{"formula": "Cs3Sb2Cl9 (P321, powder): Increase in the trigonal unit-cell volume (one formula unit, 459.6 A^3 without Bi) per unit Bi fraction x in Cs3(Sb1-xBix)2Cl9, from a linear fit over x = 0 to 1; positive means Bi expands the cell", "source": "experimental", "value [A^3 per unit x]": 11.1}